BiO₂ and SbNbO₄ have forbidden gaps of 2.0 and 3.1 eV, respectively. What is the forbidden gap of NH₄Zn₂BO₃Cl₂? It is about 6.53 eV. Another example is Cd0.5Ca0.5O, with a forbidden gap of 2.83 eV.